What is the band gap of Li2BaSiSe4? It is 2.47 eV.

With a band gap of 0.23 eV, AgFeSe2 is a narrow-gap material.

What is the band gap of Ge2SeS? It is around 1.28 eV.

Bi2Se3 possesses a band gap of 0.27 eV.

Tl4GeSe4 is characterized by a band gap of around 1.6 eV.

Li5AlSe4 (E_g = 3.65 eV) is a wide-gap material.